Researchers measured KCa9MnP7O28 (R3c) and found that its unit cell is a = 10.42 Å, c = 37.01 Å, 12.6 Å³ per atom.